SrBiClO₂
Band gap: 3.5 eV

YAl₃(BO₃)₄
Band gap: 7.5 eV